For As₃Pd₅, the forbidden gap is zero. For LaAl₃Pd₂, the forbidden gap is zero. The forbidden gap of PdSc is 0 eV, as it is metallic. How wide is the forbidden gap in K₂PdC₂? It's around 2.55 eV. For UPd₂Ga, the forbidden gap is zero. Pd₄Se is metallic, so its forbidden gap is 0 eV.